With a gap of 3.6 eV, Mg0.457Mn0.543SiN2 is a wide-gap material. The valence and conduction bands of C₂₂H₂₂N₂O₂S₂ are separated by about 2.73 eV.